Laboratory data

| composition | band gap [eV], lab-measured |
|---|---|
| InCuSnS4 (Fd-3m, UV-vis-NIR spectroscopy) | 1.52 |
| LaAlO3 (R-3c, rhombohedral perovskite, VUV optical absorption, 300 K) | 5.5 |
| Al1.02In1.96Ga1.02P4 (F-43m, photoluminescence, 11 K) | 2.28 |
| Sc3Al7N10 (P63mc, 500 nm, absorption edge from transmission fitted to spectroscopic ellipsometry) | 4.7 |
| Cu1.96Zn0.99Ge0.28Si0.74Se4 (Pmn21, diffuse reflectance, 295 K) | 1.86 |
| GaAs0.66Sb0.34 (F-43m, nanostructure, zinc blende, micro-photoluminescence, 4 K) | 0.95 |
| YOF (R-3m, powder) | 7.2 |
| Ni0.969Li0.031O (R-3m, diffuse reflectance) | 3.84 |
| CuGa0.95In0.05Se2 (I-42d, spectroscopic ellipsometry, 295 K) | 1.65 |
| Ge0.57Sn0.43O2 (P42/mnm, spectroscopic ellipsometry) | 3.98 |
| WS2 (P63/mmc, monolayer, localized electric force microscopy, 300 K) | 2.63 |
| PbPd0.3Ti0.7O3 (P4mm, film, tetragonal perovskite, UV-visible absorption) | 3.0 |
| GaAs0.93Sb0.07 (F-43m, film, 51.2 nm, room-temperature photoluminescence, 300 K) | 1.31 |
| In2S3 (I41/amd, film, beta, tetragonal defect spinel) | 1.98 |
| TaCu3S4 (P-43m, powder, optical measurement) | 2.75 |
| Bi4Ti3O12 (Aea2, powder, orthorhombic layered perovskite (Aurivillius), UV-vis diffuse reflectance spectroscopy) | 3.33 |